Table 8. Band gap of some solids
Material	Eg (eV)
Lu₂CoGa₈	0
BaCoSO	1.3
ZnFe₄CoO₈	1.31
U₂Co₃Si₅	0
dicobalt silicide	0
Co₂Ge₃Te₃	0.77
UCo₂	0
YbIn₅Co	0
TbCo₉Si₄	0
UCo₂Ge₂	0